Values from experiment

| composition | Vickers hardness [GPa], measured |
|---|---|
| Mo3Si (Pm-3n, polycrystal, load 4.9 N) | 13.1 |
| CuS (P63/mmc, load 0.98 N) | 0.971 |
| Pb2Bi2Te2S3 (P-3m1, 18-layer polytype, load 0.196 N) | 0.412 |
| WN0.94 (Pm-3m) | 18 |
| W0.95Ta0.05B (Cmcm) | 35.5 |
| Pt0.973Ta0.027 (Fm-3m, load 9.81 N) | 1.22 |
| Bi2Te1.5Se1.5I0.006 (R-3m, 99.17% dense, load 49.03 N) | 1 |
| Fe2O3 (R-3c) | 10.5 |
| VCrNbTaWB5 (Cmcm, 99.5% dense, load 0.98 N) | 37 |
| Tl2Sn(AsS3)2 (P-3, load 0.098 N) | 0.468 |
| Sn (I41/amd, polycrystal, load 0.49 N) | 0.0696 |
| Ta0.9708Re0.0292 (Im-3m) | 2 |
| TiO2 (P42/mnm, load 0.98 N) | 11.1 |
| CaMg(SiO3)2 (C2/c, load 0.98 N) | 7.7 |
| MnCuO2 (C2/m, load 0.98 N) | 2.91 |
| YB4 (P4/mbm) | 27.9 |
| Pt0.804V0.196 (Fm-3m, load 9.81 N) | 2.15 |
| BN (F-43m) | 63 |
| TiAl(MoC)2 (P63/mmc, polycrystal) | 7.5 |
| Fe2B (I4/mcm) | 13.1 |
| Ag3AsS3 (R3c, load 0.245 N) | 0.686 |
| CrB4 (Pnnm) | 28.6 |
| Nb0.928Rh0.072 (Im-3m, load 9.81 N, 300 K) | 2.49 |
| Ge3N4 (Fd-3m, load 1 N) | 28 |